Some typical values of the forbidden gap are 0.76 eV for SnSe0.9Te0.1, 0.54 eV for SnBi2S4, 0 eV for USn3, 1.28 eV for Li2MnSn3S8, 1.79 eV for SnS1.62Se0.38 and 1.9 eV for BaMnSnS4.